{"formula": "BaTiO3 (Amm2, 404 K): Factor by which the low-frequency permittivity along [001] jumps up on going from tetragonal P4mm (2,200) to cubic Pm-3m (11,400) at the Curie point; cubic divided by tetragonal", "source": "measured", "value [ratio]": 5.2}